SnTaS₂ is a metal (E_g = 0 eV). The band gap of SnS0.34Se1.66 is 1.41 eV. Cu₂NiSnSe₄'s band gap is 1.1 eV. Na₄SnS₄ is a wide-gap material with a band gap of around 3.25 eV. The valence and conduction bands of MgSn(OH)₆ are separated by 4.09 eV. Li₂CdSnS₄ is characterized by a band gap of 3.26 eV. Another example is Cs₂Sb₂Sn₃S₁₀, with a band gap of 2.34 eV. NaSnAs possesses a band gap of 0.65 eV. Pd₂Sn is a metal (E_g = 0 eV). Consider Ca₂SnS₄, which has a band gap of 2.32 eV.